RbHgSbSe3 exhibits a gap of approximately 1.75 eV. Another example is Sb4Br2O5, with a gap of 3.4 eV. EuPd2Sb2 has no gap: it is a metal. Eu(CdSb)2 is a semiconductor whose gap is 0.52 eV.